UAsSe is metallic, so its bandgap is 0 eV. Cu3AsS4 is characterized by a bandgap of about 1.24 eV. The bandgap of YbNi4As2 is 0 eV, as it is metallic. The accepted value for the bandgap of Ga0.25Al0.75As is approximately 2.0 eV.